For CuSeTe, the band gap is zero.

The valence and conduction bands of Ba₂ZnTeO₆ are separated by 3.52 eV.

Pt₃Te₄ has a band gap of 0 eV. It is a metal.

E_g(BaBiTe₃) = 0.26 eV.

The band gap of Cu₂ZnSiTe₄ (1.47 eV) is narrower than that of Pr₂TeO₂ (2.6 eV).